For Ca2BN2Cl, the gap is 3.99 eV. Take the gap of Cs3Bi2Br6.75Cl2.25 to be 2.67 eV.